Mg2YVO6 is a semiconductor with a band gap of around 2.9 eV. Consider NaYbO2, which has a band gap of 4.5 eV. The band gap in SmHfO2N amounts to about 2.85 eV. YbAlO3 (Eg = 5.0 eV) is a wide-gap material.